Q: What unit cell has been measured for CoAsRh (Pnma)?
A: a = 5.918 Å, b = 3.746 Å, c = 7.029 Å, 12.99 Å³ per atom.

Task: give the experimental result for Fe1.75Rh0.25P (P-62m, hexagonal Fe2P type).
Answer: unit cell a = 5.886 Å, c = 3.486 Å

Task: give the experimental result for C8H24N6NiO4 (P-1, 296 K).
Answer: unit cell 8.43 Å³ per atom

Task: give the experimental result for TmTe (Fm-3m).
Answer: unit cell a = 6.042 Å, 27.57 Å³ per atom

Q: What unit cell has been measured for CaCrF5 (C2/c)?
A: 14.11 Å³ per atom.

Q: What unit cell has been measured for CeVO4 (P21/c)?
A: 13.61 Å³ per atom.

Q: What unit cell has been measured for CaV2O4 (Pnma, powder, orthorhombic CaFe2O4 type, Pnam setting, 300 K)?
A: a = 9.206 Å, b = 10.674 Å, c = 3.009 Å.

Q: What unit cell has been measured for NaZnSb (P4/nmm, tetragonal PbClF (Cu2Sb) type, 173 K)?
A: a = 4.42 Å, c = 7.478 Å.

Q: What unit cell has been measured for H6C6BrNO (Pbca, 298 K)?
A: a = 9.091 Å, b = 13.23 Å, c = 11.448 Å, 11.47 Å³ per atom.

Task: give the experimental result for KNi2Se2 (I4/mmm, powder, ThCr2Si2-type tetragonal, 15 K).
Answer: unit cell a = 3.893 Å, c = 13.316 Å

Q: What unit cell has been measured for Ti0.75V0.25S (P63/mmc)?
A: a = 3.347 Å, c = 6.094 Å.

Q: What unit cell has been measured for BaYb2Se4 (Pnma, 100 K)?
A: a = 12.58 Å, b = 4.115 Å, c = 14.86 Å, 27.47 Å³ per atom.

Task: give the experimental result for FeBW (Pnma, powder, 300 K).
Answer: unit cell a = 5.824 Å, b = 3.164 Å, c = 6.816 Å

Q: What unit cell has been measured for Nb3Rh0.90Pd0.10 (Pm-3n)?
A: a = 5.135 Å.

Q: What unit cell has been measured for CsCO2N5 (C2/c, 100 K)?
A: 15.26 Å³ per atom.

Task: give the experimental result for CrHO2 (Pmn21).
Answer: unit cell a = 2.957 Å

Task: give the experimental result for CoFe0.5Cr1.5O4 (Fd-3m).
Answer: unit cell a = 8.348 Å

Q: What unit cell has been measured for H14PtC6N2Cl4O2 (P21/c, 120 K)?
A: 10.94 Å³ per atom.

Task: give the experimental result for ScMnGa (P63/mmc).
Answer: unit cell a = 5.182 Å

Task: give the experimental result for HoCr6Ge6 (P6/mmm).
Answer: unit cell a = 5.149 Å, c = 8.262 Å, 14.59 Å³ per atom

Q: What unit cell has been measured for Sr3SbFe3Si2O14 (P321, powder, 295 K)?
A: a = 8.289 Å, c = 5.144 Å.

Task: give the experimental result for Pd1.63Mn0.37Si (P-62m, 295 K).
Answer: unit cell a = 6.503 Å, c = 3.462 Å

Q: What unit cell has been measured for ScH4NF4 (Pnma, 93 K)?
A: a = 13.503 Å, b = 7.862 Å, c = 8.088 Å, 10.73 Å³ per atom.

Task: give the experimental result for TlAuCl4 (C2/c).
Answer: unit cell 28.26 Å³ per atom